LuRh₅ is a metal ($E_g$ = 0 eV).

HfRh is metallic, so its gap is 0 eV.

The conduction band of RhAsSb lies around 0.4 eV above its valence band.

The gap of La₂Rh₃Si₅ is 0 eV, as it is metallic.

For RhW, the gap is zero.

TiRh₃ is a metal, with no gap.

What is the gap of Sc₃Rh? It has none, as it is a metal.

LiGa₂Rh is metallic, so its gap is 0 eV.

Bi₄Rh is a metallic conductor, and has no gap.

For NpRh₃, the gap is zero.